Measured properties

compound, source, value [fraction of Zn replaced (x)]
"TiZn2O4 (Fd-3m, polycrystal): Approximate fraction x of the Zn in Zn2TiO4 replaced by Li plus charge-compensating Ti, in (Zn1-x(Li2/3Ti1/3)x)2TiO4, at which the disordered face-centred cubic spinel changes, with rising x, to a cation-ordered primitive cubic spinel; with less Li the host's disordered structure is kept", experimental, 0.5